Table 9. Bandgap of some solids
Material	E_g (eV)
Cu2PbSiS4	1.69
NiPtSi	0
AgGaSiSe4	2.63
LaIr2Si2	0